YTiO3
Band-gap energy: 1.0 eV

TiSnO3
Band-gap energy: 1.82 eV

titanium
Band-gap energy: 0 eV

CeTi2O6
Band-gap energy: 2.7 eV

Ti0.9688V0.0312O2
Band-gap energy: 3.22 eV

Sr2Ti0.6Mn0.4O4
Band-gap energy: 1.8 eV

LiCu3TiSe4
Band-gap energy: 1.86 eV

barium titanium trisulfide
Band-gap energy: 0.3 eV

samarium dititanate
Band-gap energy: 3.5 eV

titanium monoboride (TiB)
Band-gap energy: 0 eV